MgMoO4 exhibits a bandgap of 4.97 eV. The bandgap of Lu2SiO5 is 6.6 eV.